BaC6 has a gap of 0 eV. It is a metal.

C8H6Cl2N2 is characterized by a gap of approximately 3.8 eV.